What is the gap of Ag2In2GeSe6? It is approximately 1.55 eV.

Ag0.25Zn0.75 is a metal (Eg = 0 eV).

AgInTe2 has a wider gap (0.96 eV) than Ag8SnSe6 (0.82 eV).

The gap of EuAgSeF is approximately 2.11 eV.

What is the gap of AgBi2? It has none, as it is a metal.